The bandgap is 4.95 eV for NaH₃(SeO₃)₂, 0.88 eV for Cu₃AsSe₄ (I-42m), 3.81 eV for SrSe, 1.02 eV for CuInSe₂, 1.8 eV for Se (hexagonal), 1.62 eV for RbTb₂CuSe₄, 0.2 eV for Nb₃Se₁₂I, 0.6 eV for RhSe₂, 1.71 eV for SnS1.2Se0.8 and 2.13 eV for Hg₃AsSe₄I.